Zirconium dioxide's gap is approximately 5.8 eV.

How wide is the gap in nickel oxide? It's approximately 3.85 eV.

Sr3Sc2Ag2Se2O5 has a gap of approximately 2.4 eV.

CsTe2O6 has a gap of about 1.36 eV.

For Gd2InSbO7, the gap is approximately 2.9 eV.

The conduction band of YbV2BiO8 lies approximately 2.6 eV above its valence band.